CsZnDyTe3 exhibits a bandgap of approximately 2.12 eV. ZnCr2Se4 possesses a bandgap of around 1.28 eV. For LaZn3P3, Eg = 0.4 eV. With a bandgap of about 3.41 eV, NaLiZnS2 is a wide-gap material. ZnCdSe2's bandgap is 2.1 eV. LiZnAs is known to have a bandgap of about 1.51 eV.